LaAlO3 has a 5.6 eV bandgap. Sn3PO5F has a bandgap of 3.62 eV. The conduction band of Rb1.54Cu0.77Ti7.23O16 lies 2.35 eV above its valence band. CH4N2O is known to have a bandgap of 6.18 eV. What is the bandgap of TaAgSe2O7? It is 3.55 eV. The conduction band of NaCu2O2 lies 2.25 eV above its valence band.